| Material | Band gap (eV) |
|---|---|
| Rb2Gd4Cu4S9 | 1.94 |
| Hf3SeS5 | 1.73 |